Measured properties

According to lab measurements, FeH4(ClO)2 (C2/m, 4 K) has a saturation moment per atom of 0.47 μB.
According to lab measurements, SrFe0.6Ni0.4O3 (Pm-3m, 5 K) has a saturation moment per atom of 0.48 μB.
In the laboratory, Fe0.64Mn0.36Al0.5B (Cmmm, 5 K) shows a saturation moment per atom of 0.23 μB.
In the laboratory, TiCo2Ge (Fm-3m, film, 50 nm, 10 K) shows a saturation moment per atom of 0.47 μB.
According to lab measurements, VGaCo2 (Fm-3m, 2 K) has a saturation moment per atom of 0.5 μB.
According to lab measurements, GdFe3 (R-3m, 2 K) has a saturation moment per atom of 0.4 μB.
In the laboratory, NdAlGe (I41md, tetragonal LaPtSi type, 1.8 K) shows a saturation moment per atom of 0.94 μB.
According to lab measurements, CdCr2S4 (Fd-3m, 4.5 K) has a saturation moment per atom of 0.83 μB.
According to lab measurements, Ce0.076923Fe0.407692Ga0.515385 (Immm, 5 K) has a saturation moment per atom of 0.83 μB.
According to lab measurements, EuCuBi (P63/mmc, hexagonal ZrBeSi-type, in the basal plane, 2 K) has a saturation moment per atom of 2.4 μB.
According to lab measurements, Fe (Im-3m, nanostructure, 5 K) has a saturation moment per atom of 2.2 μB.
In the laboratory, EuZn2P2 (P-3m1, trigonal anti-La2O3 (CaAl2Si2) type) shows a saturation moment per atom of 1.4 μB.
According to lab measurements, MnAlCu2 (Fm-3m, 4 K) has a saturation moment per atom of 0.9 μB.